TaPdTe5 has a bandgap of 0 eV. It is a metal. Take the bandgap of Mn4Ta2O9 to be 3.5 eV. How wide is the bandgap in KSrCO3F? It's about 6.36 eV. SrNdCuS3 is a semiconductor whose bandgap is 1.94 eV. Take the bandgap of Sr3SbN to be 1.15 eV. Sr2F2Bi0.667S2 possesses a bandgap of 1.85 eV.